It takes 1.9 eV to lift an electron across the energy gap of Ga1.04In0.96P2. The conduction band of Ho3GaS6 lies around 3.03 eV above its valence band. GaLa3 has no energy gap: it is a metal. For SrGa2S4, the energy gap is around 4.4 eV. Eg(Ga2S3) = 2.84 eV. For PtGa2, the energy gap is zero. Ti3GaO is a metallic conductor, and has no energy gap. Zn0.51Mn0.49Ga2Se4 has a 2.38 eV energy gap. HgGa2Se4 is characterized by an energy gap of 1.95 eV. Ga0.917In0.083As0.079Sb0.921 (Eg = 0.62 eV) is a semiconductor.